PdMn is a metal ($E_g$ = 0 eV). The bandgap of Ca₃Pd₄Bi₈ is 0 eV, as it is metallic.